MnTa3S6 is a metal, with no band gap. LiNb0.94Ta0.06O3's band gap is approximately 3.87 eV. LiTaO3 is known to have a band gap of about 4.7 eV. With a band gap of 4.1 eV, BaTa2O6 is a wide-gap material. CoTa2 has no band gap: it is a metal. Eg(TaIrSn) = 2.4 eV.